LaCrGe3 is metallic, so its bandgap is 0 eV.

LaPO4 is characterized by a bandgap of approximately 8.7 eV.

La4Ti3O12 is a wide-gap material. Its bandgap is 3.9 eV.

The bandgap in LaHfO2N amounts to 3.35 eV.

The accepted value for the bandgap of LaSO is approximately 2.56 eV.

Take the bandgap of La4InSbS9 to be 2.07 eV.

LaSn3 is metallic, so its bandgap is 0 eV.

For LaNi, the bandgap is zero.

Going from LaFS0.51Se0.49 to La3Ge2S8I, the bandgap rises from 2.35 eV to 3.1 eV.